Band gap
- CaPtIn2: 0 eV
- CuGa0.75In0.25Se2: 1.46 eV
- Ce2IrIn8: 0 eV
- LaInPt: 0 eV
- TlInSe2: 1.21 eV
- InTe: 0.22 eV
- Al0.9In1.1Se3: 2.3 eV
- CuGa0.25In0.75Se2: 1.13 eV
- BaIn2O4: 2.8 eV
- NaInS2: 2.3 eV